Take the band gap of GaP0.5As0.5 to be about 2.03 eV.

Consider P (black), which has a band gap of about 0.3 eV.

Another example is Ca2P2O7, with a band gap of 8.3 eV.

SnP2S6 has a 2.3 eV band gap.